E_g(Nb3Br8) = 0.37 eV.

CsCu2Br3 is characterized by a band gap of around 3.89 eV.

Hg3AsSe4Br is a semiconductor whose band gap is 2.1 eV.

NiBr2 has a wider band gap (3.5 eV) than TlBr (2.68 eV).

CdBr2 is a wide-gap material. Its band gap is about 4.5 eV.

Bi2FeCrO6 possesses a band gap of approximately 1.5 eV.

BiSnSbO6 (E_g = 2.83 eV) is a semiconductor.

The conduction band of BiS2 lies 1.1 eV above its valence band.

Bi2TeSe2 is a narrow-gap material whose band gap is 0.25 eV.